{"formula": "CrN (Fm-3m, polycrystal, 300 K)", "source": "measured", "thermal conductivity [W/(m K)]": 1.76}